The band gap is 2.9 eV for Sn3O4, 3.9 eV for Cs2SnCl6, 4.9 eV for Gd2Sn2O7, 3.65 eV for BaSn(PO4)2, 2.1 eV for KGaSnS4 and 3.26 eV for Li2CdSnS4.